$E_g$(RuS1.90) = 1.25 eV. BiRu has a band gap of 0 eV. It is a metal. For ruthenium tetraphosphide, the band gap is 0.38 eV. CeRu4P12 possesses a band gap of 0.08 eV. RuGa2 has a band gap of about 0.42 eV. LaRu2Si2 is a metal, with no band gap.